Values from experiment

composition	elastic constant C11 (experimental) [GPa]
CuCrO2 (R-3m)	242
Al0.286Ga0.714As (F-43m)	118.9
MoPbO4 (I41/a)	109.2
DyVO4 (I41/amd)	242
Zn0.74Fe0.18Mg0.08Al2O4 (Fd-3m, doped, normal spinel)	290
Sr2RuO4 (I4/mmm, 4 K)	235
Y2O3 (Ia-3, 295 K)	223.6
Nb (Im-3m, 298 K)	246.2
LiNiPO4 (Pnma, 295 K)	189.6
Bi12TiO20 (I23, 295 K)	125
Fe0.63Ni0.37 (Fm-3m, 4 K)	154.5
C (Fd-3m, 300 K)	1079
MnSi (P213, 6.5 K)	320.6
Mg2Si (Fm-3m)	121
InP (F-43m)	101.1
Ti (P63/mmc, hcp alpha)	162